Reported measurements

formula & method & unit cell \\
\hline
Nd2Pd2.11Mg0.89 (P4/mbm) & experiment & c = 3.934 Å \\
Fe1.77Ni0.96Ru0.27P (I-4, 295 K) & experiment & a = 9.093 Å, c = 4.491 Å \\
Tm4InNi2Ge4 (C2/m, 293 K) & experiment & 19.06 Å³ per atom \\
SrFe0.75Nb0.25O3 (Pm-3m) & experiment & a = 3.927 Å \\